Some typical values of the forbidden gap are 1.6 eV for Zr3N4 (I-43d), 0 eV for ThNiAsN, 3.72 eV for Li0.9Zn0.1Ge1.9Ga0.1N3 and 4.32 eV for ZnCN2.